Table 3. Band-gap energy of some solids
Material	E_g (eV)
CsCdBr₃	4.1
Sr₂CdTeO₆	3.8